| Material | E_g (eV) |
|---|---|
| CaSiN2 (orthorhombic) | 4.16 |
| SrMg3SiN4 | 3.9 |
| BaZrN2 | 1.97 |
| MnZn(GeN2)2 | 2.6 |